Some typical values of the energy gap are 0 eV for CePtSi2, 0 eV for CePt2Si2, 0 eV for SrPt2Bi2, 0 eV for GdPt3Si, 0 eV for LaPtSi and 0 eV for UPt5.